E_g(CsCuCe2S6) = 2.0 eV. It takes about 1.2 eV to lift an electron across the bandgap of Cu2Se. It takes 1.05 eV to lift an electron across the bandgap of CuCd2InSe4. What is the bandgap of Cu0.9Ni0.1? It has none, as it is a metal. BiCu is a metal, with no bandgap. Cu2CdSnSe4 has a 0.94 eV bandgap.